Pb2GeSe4 exhibits a bandgap of about 1.42 eV. CsPb2Cl5 has a wider bandgap (4.27 eV) than Pb9Sb22S42 (1.48 eV). Pb2VO2(SeO3)2Cl is a semiconductor. Its bandgap is around 2.41 eV. Eg(strontium orthoplumbate) = 1.75 eV. Ga4Pb4GeS12 is characterized by a bandgap of approximately 2.35 eV. Tl4PbSe3 is characterized by a bandgap of 0.34 eV. Li2PbSiS4 has a 2.51 eV bandgap. The bandgap is 4.79 eV in potassium lead chloride, against 0.28 eV in Pb0.975Na0.025Se0.5S0.25Te0.25.